NaSb3F10 is a wide-gap material whose band gap is about 5.0 eV.

YOF (E_g = 7.2 eV) is an insulator.

With a band gap of 2.2 eV, AgF2 is a semiconductor.

The accepted value for the band gap of SnI2(O3F)2 is 4.08 eV.

E_g(KCaF3) = 10.86 eV.

K2SbF2Cl3 is a wide-gap material with a band gap of 4.01 eV.